The band gap in Zn0.11Cd0.89Se amounts to 1.82 eV.

Bi2ZnOB2O6 possesses a band gap of about 3.03 eV.